The energy gap is 3.25 eV for Na2ZnGe2S6, 1.7 eV for zinc manganese oxide, 1.9 eV for SmZnAsO and 2.79 eV for Zn4In2S7.